The accepted value for the bandgap of praseodymium orthochromite is about 3.2 eV. E_g(Sr2CrNbO6) = 2.36 eV. E_g(chromium(III) chloride (CrCl3)) = 3.0 eV. Cs2Cr3As3 is a metallic conductor, and has no bandgap. The valence and conduction bands of iron chromite are separated by about 2.5 eV. CrAsRh has a bandgap of 0 eV. It is a metal. The bandgap in chromium(III) oxide chloride (CrOCl) amounts to around 2.8 eV. The bandgap of Cr3B4 is 0 eV, as it is metallic. The accepted value for the bandgap of dichromium trisulfide is approximately 0.9 eV. With a bandgap of around 0.2 eV, YCrB4 is a narrow-gap material.